Zn₂NCl exhibits a band gap of about 3.21 eV.

KTaN₂ is a semiconductor whose band gap is 2.5 eV.